Measured properties

composition, source, value [Si atoms per formula unit]
CeCoGe3 (I4mm): Approximate critical Si content x in CeCoGe3-xSix at which antiferromagnetic order vanishes (Néel temperature falls to zero) as Si replaces Ge; x = 1.2 Si atoms per formula unit is 40% of the Ge sites, measured, 1.2